AlNb₂ is a metal ($E_g$ = 0 eV).

AlNiU has a band gap of 0 eV. It is a metal.

For aluminum monophosphide, the band gap is approximately 2.45 eV.

The band gap of Zr₃Al₂ is 0 eV, as it is metallic.

The band gap of Al₁₀V is 0 eV, as it is metallic.

The band gap of AlGe₂ is 0 eV, as it is metallic.